| Material | Eg (eV) |
|---|---|
| PtGa2 | 0 |
| GeLaPt | 0 |
| MnPt | 0 |
| UPtGa | 0 |
| Cs2PtBr6 | 1.88 |
| Au0.5Pt0.5 | 0 |
| EuPt4Ge12 | 0 |
| Al2Pt | 0 |
| Pt | 0 |
| PrPt3Si | 0 |